With a band gap of 0.89 eV, BiCuOS0.5Se0.5 is a semiconductor. Copper ditelluride (CuTe2) has no band gap: it is a metal. Cu0.88Ag0.1InTe2 is characterized by a band gap of 0.96 eV. Sr3Sc2Cu2Se2O5 is a semiconductor. Its band gap is around 2.9 eV.